By experiment, one obtains for Gd (P63/mmc, in the basal plane, 295 K) a resistivity of 135.1 μΩ cm. Measurements on CeNi0.80Bi2.03 (P4/nmm, in the basal plane, 300 K) yield a resistivity of 220 μΩ cm.